| Compound | Band gap (eV) |
|---|---|
| Lu0.5Er0.5VO4 | 3.68 |
| Lu3Al5O12 | 7.0 |